CsFe2As2 is metallic, so its band gap is 0 eV.

Cesium bismuthide has a 0.5 eV band gap.

It takes 4.27 eV to lift an electron across the band gap of CsPb2Cl5.

CsCuTeS3 and Cs2KBiCl6 have band gaps of 2.15 and 3.35 eV, respectively.

Consider CsAgCl2, which has a band gap of 4.17 eV.

Cesium is metallic, so its band gap is 0 eV.

The conduction band of Cs3AuP2Se8 lies around 2.24 eV above its valence band.

Cesium telluride (Cs2Te) is a wide-gap material with a band gap of 3.3 eV.

With a band gap of around 3.17 eV, cesium hexachlorouranate(IV) is a wide-gap material.